Bandgap
- YbPd₂Sn: 0 eV
- Pd₅Te: 0 eV
- FePd₃: 0 eV
- TmSbPd: 0.09 eV
- palladium antimonide (PdSb): 0 eV
- PdCrO₂: 0 eV